Eg(CuSm3GeS7) = 2.29 eV. The accepted value for the band gap of Ge0.8Si0.2 is about 0.86 eV. Rb2Ag2GeSe4 has a band gap of around 1.83 eV. Pb0.94Ge0.06Se's band gap is about 0.28 eV.